The band gap is 0 eV for LaIrP, 0 eV for La3Se4, 1.6 eV for Ba2LaBiO6 and 3.65 eV for La2MoO6.